Eu(ZnAs)2 possesses a band gap of 1.12 eV. Take the band gap of Th3As4 to be 0.43 eV. AsRh has no band gap: it is a metal. Ca6As1.01Sb0.99N2 exhibits a band gap of about 1.5 eV. For EuCuAs, the band gap is zero. LaOMnAs has a 1.07 eV band gap. Consider aluminium arsenide, which has a band gap of about 2.16 eV. As0.19P0.81 is a narrow-gap material with a band gap of about 0.2 eV. The band gap in RhAsSb amounts to around 0.4 eV. Consider zinc arsenide, which has a band gap of 0.93 eV.